| Material | E_g (eV) |
|---|---|
| Ba3In2O5Cu2S0.5Se1.5 | 1.44 |
| Ag2CdGeS4 | 2.32 |
| Li2ZnSiS4 | 3.9 |
| Li2BaGeS4 | 3.66 |